For Ba₃Lu₄O₉, the bandgap is about 5.64 eV.

How wide is the bandgap in InOOH? It's 3.7 eV.

EuV₂BiO₈ is known to have a bandgap of about 2.64 eV.

For copper(II) orthovanadate, the bandgap is 2.0 eV.

BT4 has a wider bandgap (3.7 eV) than Sr₂GaO₃CuS (2.43 eV).